Eg(YZnAsO) = 1.9 eV. With a band gap of approximately 3.67 eV, ZnS is a wide-gap material.